What is the band gap of HfSiS? It has none, as it is a metal. The valence and conduction bands of ruthenium monosilicide (RuSi) are separated by 0.26 eV.